The band gap in thallium bismuth disulfide amounts to approximately 0.4 eV. The band gap is 5.18 eV in La(OH)SO4, against 2.68 eV in KCeSiS4. With a band gap of 2.28 eV, LaFS0.25Se0.75 is a semiconductor. Another example is CdDy2S4, with a band gap of around 2.5 eV. Pb5Sb4S11 has a 1.32 eV band gap. Consider Cu0.675Ga0.62Ge0.365S2, which has a band gap of about 2.24 eV. Ag6PS5Cl is a semiconductor with a band gap of around 2.01 eV. The band gap of Cd(LuS2)2 is about 2.5 eV. KAgTeS3 possesses a band gap of 2.4 eV.